Ga0.6In0.4Sb has a band gap of 0.4 eV.

YPtIn is metallic, so its band gap is 0 eV.

CuInTe2 possesses a band gap of 0.95 eV.

Another example is LiInTe2, with a band gap of 1.5 eV.